| Material | $E_g$ (eV) |
|---|---|
| potassium lead chloride | 4.79 |
| YPd2Pb | 0 |
| Pb2.8SBr1.8I1.9 | 2.29 |
| lead telluride | 0.31 |
| Li2PbGeS4 | 2.41 |
| Pb9Sb8S21 | 1.5 |
| Pb5Sb8S17 | 1.5 |
| PbBiO2Cl | 2.55 |
| Pb2Rh | 0 |
| CuPb13Sb7S24 | 1.44 |